The energy gap is 4.1 eV in Tm(IO3)3, against 3.28 eV in dysprosium orthochromite.